CrI₃
Band gap: 1.2 eV

AgH₃C₄IN
Band gap: 2.92 eV